Reported measurements

By experiment, one obtains for Na2B8O13 (P21/c) a unit cell of 10.5 Å³ per atom.
By experiment, one obtains for Sr5Mo2N7 (P-1) a unit cell of 17.5 Å³ per atom.
Measurements on MnPt0.5Ir0.5Sn (F-43m, cubic half-Heusler, 300 K) yield a unit cell of a = 6.23 Å.
By experiment, one obtains for Pd7Se2 (P21/c) a unit cell of 15.4 Å³ per atom.
By experiment, one obtains for MgPbF6 (R-3) a unit cell of a = 5.25 Å, c = 13.96 Å, 13.9 Å³ per atom.
Measurements on C5H4S4Br2 (P21/c, 294 K) yield a unit cell of 17.5 Å³ per atom.
By experiment, one obtains for HoGeAu (P63mc) a unit cell of a = 4.4 Å, c = 7.23 Å, 20.2 Å³ per atom.
By experiment, one obtains for C30H38N2O2S2 (P21/c, 100 K) a unit cell of a = 31.02 Å, b = 7.19 Å, c = 6.01 Å.
By experiment, one obtains for H5C2SN2 (P21/c, 123 K) a unit cell of 10.9 Å³ per atom.
Measurements on C10H2N4O8Pb3 (C2/c, 273 K) yield a unit cell of 13.2 Å³ per atom.
By experiment, one obtains for KCaCO3F (P-6m2) a unit cell of a = 5.1 Å, c = 4.46 Å.
Measurements on Zr2Fe (I4/mcm) yield a unit cell of a = 6.38 Å, c = 5.6 Å, 19.0 Å³ per atom.